Measured properties

compound	unit cell (lab-measured)
C10H7NO (P-1, 293 K)	9.74 Å³ per atom
Ce11O20 (P-1)	14.75 Å³ per atom
Zn0.24Cd0.76S (P63mc)	a = 4.052 Å, c = 6.615 Å
PuSe (Fm-3m, 300 K)	a = 5.775 Å
DyNi4Al (P6/mmm)	a = 4.933 Å, c = 4.037 Å
NaNdS2 (R-3m, powder)	a = 4.089 Å, c = 20.024 Å
HoGa2 (P6/mmm)	a = 4.195 Å, c = 4.038 Å, 20.51 Å³ per atom
PbF2 (Fm-3m)	a = 6.002 Å, 18.02 Å³ per atom
BaIrO3 (C2/m, ceramic, monoclinic)	a = 10.015 Å, b = 5.748 Å, c = 15.157 Å
C8H2Br2O3 (P-1, 297 K)	14.32 Å³ per atom
Cu0.6Zn0.4SeO3 (Pnma, 295 K)	a = 5.917 Å, b = 7.495 Å, c = 5.189 Å
CrB2 (P6/mmm, powder, 300 K)	a = 2.971 Å, c = 3.068 Å
CsSbWO6 (Fd-3m)	a = 10.287 Å
C15H11 (P-1, 100 K)	9.72 Å³ per atom
Ni(OH)2 (P-3m1, beta, layered brucite type)	a = 3.12 Å
CaNiH3 (Pm-3m)	a = 3.551 Å, 8.96 Å³ per atom
Fe1.5Mn1.5Sn0.9Sb0.1 (P63/mmc)	a = 5.531 Å, c = 4.418 Å
FeHO2 (Pnma, 273 K)	a = 9.951 Å, b = 3.018 Å, c = 4.598 Å, 8.63 Å³ per atom
Na4HgP2 (R-3m)	a = 5.008 Å, c = 25.447 Å, 26.32 Å³ per atom
Sr2CuCl2O2 (I4/mmm)	a = 3.975 Å, c = 15.618 Å, 17.63 Å³ per atom
FeH16C4N2Cl4 (Pbca, 97 K)	a = 7.185 Å, b = 21.683 Å, c = 7.252 Å, 10.46 Å³ per atom
C3H3O5N5 (Pca21, 173 K)	a = 8.269 Å, b = 6.112 Å, c = 13.278 Å, 10.49 Å³ per atom
Zn0.96Mg0.04O (P63mc)	a = 3.25 Å, c = 5.204 Å
Sc3NiC4 (Immm)	a = 3.411 Å, b = 4.391 Å, c = 11.923 Å